The band gap of BaC6 is 0 eV, as it is metallic. BaTiSe3 has a 0.2 eV band gap. Ba3Sc2Cu2Se2O5 is known to have a band gap of 3.09 eV. For Ba3In2O6, the band gap is 2.8 eV. BaOs4Sb12 is a metallic conductor, and has no band gap. The band gap in BaSrZnWO6 amounts to approximately 3.5 eV.